Experimental results

Experiments find that SrBiClO2 (Cmcm, powder) has a unit cell of a = 5.711 Å, b = 12.408 Å, c = 5.589 Å.
Experiment gives LiAl2Rh (Fm-3m) a unit cell of a = 5.977 Å, 13.35 Å³ per atom.